Values from experiment

## Sn (Fd-3m): Unit-cell volume (two atoms) of tin in the hcp structure (P6_3/mmc) at 158 GPa and room temperature, not at zero pressure; the hcp phase forms from high-pressure bcc tin and coexists with it (uncertainty 0.09 A^3)
Lab-measured results
value: 27.77 A^3 per two-atom cell